Some typical values of the band gap are 1.8 eV for NaRhO2 and 3.46 eV for ScV0.5P0.5O4.